V3N
Band gap: 0 eV

Ba2V2O7
Band gap: 3.09 eV

Rb2LiVO4
Band gap: 3.8 eV

V5Ge3
Band gap: 0 eV

Pb2V2Se2O11
Band gap: 2.39 eV

V3Ni
Band gap: 0 eV

V2PbO6
Band gap: 2.6 eV

LiVO3
Band gap: 3.1 eV

GdV2BiO8
Band gap: 2.6 eV

TaV2
Band gap: 0 eV